{"formula": "TbAgSb2 (P4/nmm, powder, for Tb)", "source": "lab-measured", "ordered moment [μB]": 7.55}
{"formula": "Na4FeO4 (P-1, give or take 0.12, at 2 K, by neutron diffraction, on a powder, for Fe)", "source": "lab-measured", "ordered moment [μB]": 3.36}
{"formula": "Nd2Zr2O7 (Fd-3m, with smaller moments found in single crystals, at a very low temperature, by neutron diffraction, on a polycrystal, for Nd)", "source": "lab-measured", "ordered moment [μB]": 1.15}
{"formula": "MnGe (P213, B20 cubic, for Mn, 10 K)", "source": "lab-measured", "ordered moment [μB]": 1.83}